{"formula": "CoGeO3 (C2/c, for Co, 3 K)", "source": "experimental", "ordered moment [μB]": 2.9}
{"formula": "CoTeMoO6 (P21212, powder, for Co, 10 K)", "source": "experimental", "ordered moment [μB]": 3.1}
{"formula": "Cr2Si2Th (I4/mmm, give or take 0.15, at 1.5 K, by neutron diffraction, on a powder, for Cr)", "source": "experimental", "ordered moment [μB]": 1.2}
{"formula": "PrPt (Cmcm, give or take 0.2, at 4.2 K, by neutron diffraction, on a polycrystal, for Pr)", "source": "experimental", "ordered moment [μB]": 2.2}
{"formula": "TbZn2 (Imma, at 4.2 K, by neutron diffraction, for Tb)", "source": "experimental", "ordered moment [μB]": 8.2}
{"formula": "SrCr2As2 (I4/mmm, polycrystal, for Cr, 12 K)", "source": "experimental", "ordered moment [μB]": 1.9}
{"formula": "Co2FeSi (Fm-3m, L2_1 full Heusler, for Fe, 300 K)", "source": "experimental", "ordered moment [μB]": 2.6}
{"formula": "CsFe2Se3 (Cmcm, at 4 K, by neutron diffraction, on a single crystal, for Fe)", "source": "experimental", "ordered moment [μB]": 1.7}
{"formula": "Ni(OH)2 (P-3m1, powder, beta, brucite type, for Ni)", "source": "experimental", "ordered moment [μB]": 2}
{"formula": "Mn3GaC (Pm-3m, in the antiferromagnetic state, by neutron diffraction, for Mn)", "source": "experimental", "ordered moment [μB]": 1.8}
{"formula": "Fe3Si (Fm-3m, for Fe)", "source": "experimental", "ordered moment [μB]": 2.2}
{"formula": "BaMn2Sb2 (I4/mmm, tetragonal ThCr2Si2-type, for Mn, 6 K)", "source": "experimental", "ordered moment [μB]": 3.8}
{"formula": "ZrMn6Sn6 (P6/mmm, powder, for Mn, 2 K)", "source": "experimental", "ordered moment [μB]": 2.1}
{"formula": "La2NaRuO6 (P21/c, powder, monoclinic double perovskite, for Ru, 4 K)", "source": "experimental", "ordered moment [μB]": 1.9}
{"formula": "USO (P4/nmm, give or take 0.1, at liquid-helium temperature, by neutron diffraction, for U)", "source": "experimental", "ordered moment [μB]": 1.9}
{"formula": "Ba3CoNb2O9 (P-3m1, powder, for Co, 0.244 K)", "source": "experimental", "ordered moment [μB]": 1}